Magnesium diboride (MgB2) is a metal, with no band gap. Cs2MgSn3Se8 is known to have a band gap of about 1.92 eV.